What is the band gap of Ga₄Pb₄GeS₁₂? It is 2.35 eV.

PbS is known to have a band gap of 0.41 eV.

The band gap in Pb0.67La0.22TiO3 amounts to around 3.26 eV.

How wide is the band gap in PbO₂? It's about 1.7 eV.

The band gap of Pb0.97Ge0.03Se (0.25 eV) is narrower than that of Pb0.8Sn0.2S (1.22 eV).